The conduction band of Y2InSbO7 lies approximately 2.62 eV above its valence band.

Mg3Sb1.4Bi0.6 is known to have a band gap of around 0.27 eV.

The conduction band of U3Ni3Sb4 lies 0.27 eV above its valence band.

Na2KSb is a semiconductor. Its band gap is around 1.0 eV.